It takes around 3.21 eV to lift an electron across the bandgap of gadolinium chromite (GdCrO3). Lithium metaborate (LiBO2) has a wider bandgap (7.56 eV) than C24H26N2O2S2 (2.74 eV). It takes 2.02 eV to lift an electron across the bandgap of Ni0.5Zn0.5Fe2O4. The valence and conduction bands of strontium chromate(VI) (SrCrO4) are separated by 2.44 eV. C18H14N2O2S2 and La(OH)SO4 have bandgaps of 2.46 and 5.18 eV, respectively. Lutetium phosphate (LuPO4) has a 8.27 eV bandgap. Going from Cs2Nb4O11 to strontium orthovanadate, the bandgap rises from 3.7 eV to 3.75 eV.